The band gap in CsAu(IO₃)₄ amounts to around 2.6 eV. Eg(AgBr0.75I0.25) = 2.45 eV. Going from Bi₄ClI₃O₄ to LuI₃, the band gap rises from 1.81 eV to 4.2 eV. IrI₃ exhibits a band gap of around 1.49 eV. GeI₂ has a wider band gap (2.59 eV) than Cs₂TiI₆ (1.02 eV). Sc(IO₃)₃ is a wide-gap material whose band gap is 4.52 eV. The band gap of Sb₅O₇I is about 3.3 eV. With a band gap of around 2.18 eV, Bi₄O₅I₂ is a semiconductor.